LaFS0.25Se0.75 exhibits a bandgap of about 2.28 eV.

Pb0.94Ge0.06Se has a 0.28 eV bandgap.

CuGa3Se5 has a bandgap of 1.82 eV.

SnSe0.9Te0.1's bandgap is approximately 0.76 eV.